ZnTm₂S₄ is characterized by a band gap of 3.6 eV.

The band gap in Cu₃LuS₃ amounts to around 1.5 eV.

The band gap of tungsten disulfide (WS₂) (1.35 eV) is narrower than that of C₂₂H₂₂N₂O₂S₂ (2.73 eV).

The band gap of cerium fluorosulfide is 2.08 eV.

Consider CuInS0.8Se1.2, which has a band gap of 1.09 eV.